Band gap
- MgF₂: 12.2 eV
- RbCaF₃: 10.9 eV
- CdF₂: 8.0 eV
- SrFBiS₂: 1.07 eV
- NiF₂: 9.0 eV
- C₂₈H₂₀F₄N₆: 0.81 eV